SiMo3 is metallic, so its band gap is 0 eV. CaSiN2 (orthorhombic) is characterized by a band gap of approximately 4.16 eV. It takes about 5.95 eV to lift an electron across the band gap of Gd2SiO5. Another example is Ca6SiGeO2, with a band gap of approximately 0.84 eV. What is the band gap of Zr5Si3? It has none, as it is a metal. Take the band gap of Si to be about 1.12 eV.